Table 3. Energy gap of some solids
Material	$E_g$ (eV)
Cu0.65Ga0.615Ge0.375S2	2.36
CdGa2Se4	2.43